Take the band gap of LiVO3 to be 3.1 eV. ScV6Sn6 is metallic, so its band gap is 0 eV. Cd2BiVO6 possesses a band gap of around 2.78 eV. LaVO4 is characterized by a band gap of about 3.5 eV. Na3VS4 has a 2.1 eV band gap. With a band gap of approximately 2.63 eV, ErV2BiO8 is a semiconductor.